YTiO3's band gap is 1.0 eV.

The band gap in BaTi(PO4)2 amounts to about 3.8 eV.

The conduction band of Zr0.8Ti0.2S3 lies about 1.65 eV above its valence band.

The conduction band of tetratitanium heptoxide lies 0.25 eV above its valence band.

YTOS is a semiconductor whose band gap is around 1.9 eV.

Ti0.625Mo0.375 has no band gap: it is a metal.